Table 6. Bandgap of some solids
Material	$E_g$ (eV)
Lu0.5Yb0.5VO4	3.66
Yb2Ni12As7	0
Fe2Ge2Yb	0
YbFe2Al10	0
YbAl2	0
LaYbS3	1.6